Reported measurements

By experiment, one obtains for TaSe1.48S0.52 (P63/mmc, 2H, McMillan) an electron–phonon coupling constant of 0.73.